It takes approximately 1.5 eV to lift an electron across the bandgap of Cs2TeI6.

For CsHf0.5W1.5O6, the bandgap is around 3.5 eV.